Values from experiment

When KCeSiS4 (P21/m) is measured, the unit cell is a = 6.492 Å, b = 6.562 Å, c = 8.64 Å. When LaCo9Ge4 (I4/mcm, polycrystal, 295 K) is measured, the unit cell is a = 7.983 Å, c = 11.874 Å. Researchers measured MnSiN2 (Pna21) and found that its unit cell is a = 5.271 Å, b = 6.521 Å, c = 5.071 Å, 10.89 Å³ per atom. Researchers measured LuBrO (P4/nmm, 293 K) and found that its unit cell is a = 3.765 Å, c = 8.354 Å, 19.73 Å³ per atom. When Ho2Ti2O7 (Fd-3m, cubic pyrochlore, 300 K) is measured, the unit cell is a = 10.1 Å. Researchers measured H18RuC5SN5Cl3O3 (P21, 100 K) and found that its unit cell is 10.47 Å³ per atom. When Tm2CuTe2(SO7)2 (P-1, 298 K) is measured, the unit cell is a = 5.153 Å, b = 7.798 Å, c = 8.082 Å. Researchers measured RbNdTe2 (R-3m) and found that its unit cell is c = 25.365 Å. Researchers measured C5H5O4NS (P212121, 293 K) and found that its unit cell is a = 6.798 Å, b = 8.762 Å, c = 10.68 Å, 9.94 Å³ per atom. Researchers measured K4Nb6O17 (Pna21) and found that its unit cell is a = 33.21 Å, b = 6.46 Å, c = 7.83 Å, 15.55 Å³ per atom. When NaNbCu2S4 (Ama2, 150 K) is measured, the unit cell is a = 7.406 Å, b = 18.313 Å, c = 5.522 Å, 23.40 Å³ per atom. When C8H6N2O2S4 (P-1, 298 K) is measured, the unit cell is a = 4.733 Å, b = 5.627 Å, c = 10.879 Å.